| formula | value [emu/cm3], experimental |
|---|---|
| GaN (P63mc, film, 1.85 K): Near-saturation magnetisation at 1.85 K and 70 kOe (field perpendicular to c) of wurtzite GaN with about 10% of Ga replaced by Mn | 150 |